| Crystal | Eg (eV) |
|---|---|
| InPS4 | 3.44 |
| sodium thiophosphate (Na3PS4) | 4.05 |
| Cs2MnP2Se6 | 2.19 |
| NaSnP | 0.95 |